Nb5Se4 is a metal, with no band gap.

With a band gap of 0.2 eV, Nb3Se12I is a narrow-gap material.

Niobium diarsenide (NbAs2) is a metallic conductor, and has no band gap.

Strontium pyroniobate exhibits a band gap of about 3.9 eV.

NbPtGe is a metal, with no band gap.

Consider Cu3NbS3.4Se0.6, which has a band gap of approximately 2.44 eV.